Values from experiment

SnGe7 (Fd-3m, photoluminescence peak, 4 K) | experimental | band gap 0.5 eV
SnS1.74Se0.26 (P-3m1, optical absorption, 300 K) | experimental | band gap 1.9 eV
Zn0.97Na0.03O (P63mc, film, optical transmission) | experimental | band gap 3.2 eV
AgGaSe2 (I-42d, powder, room-temperature reflectance) | experimental | band gap 1.8 eV
Gd2SiO5 (P21/c) | experimental | band gap 6.0 eV
Te0.5Se0.5 (P3121, film, transmittance and reflectance) | experimental | band gap 1.1 eV
BaZrS3 (Pnma, powder, distorted perovskite, photoluminescence and diffuse reflectance) | experimental | band gap 1.7 eV
GeAs2 (Pbam) | experimental | band gap 1.1 eV
SnS2 (P-3m1, piezoreflectance, 300 K) | experimental | band gap 2.3 eV
PrZnAsO (P4/nmm, optical) | experimental | band gap 1.9 eV
CsErZnSe3 (Cmcm, (001) face, single-crystal optical absorption) | experimental | band gap 2.6 eV
AlN (P63mc, film, wurtzite, spectroscopic ellipsometry, 300 K) | experimental | band gap 6.1 eV
Ga2O3 (Fd-3m, nanostructure, UV-vis absorption) | experimental | band gap 4.4 eV
Nb2O5 (P2/m, nanostructure, monoclinic H-Nb2O5, monochromated low-loss EELS in TEM) | experimental | band gap 3.2 eV
HoNiSb (F-43m, thermal activation gap) | experimental | band gap 0.2 eV
WS2 (P63/mmc, few layer, 2 layers, localized electric force microscopy, 300 K) | experimental | band gap 2.2 eV